Laboratory data

compound & method & magnetic order \\
\hline
Bi3Eu4 (I-43d, by magnetic susceptibility, at low temperature) & experiment & antiferromagnetic \\
LaFe4P12 (Im-3) & experiment & none \\
BaFeO2F (P63/mmc, powder, 6H hexagonal perovskite, 300 K) & experiment & antiferromagnetic \\
BaCoO3 (P63/mmc, with ferromagnetic chains, k = (1/3, 1/3, 0), by neutron diffraction, on a powder) & experiment & antiferromagnetic \\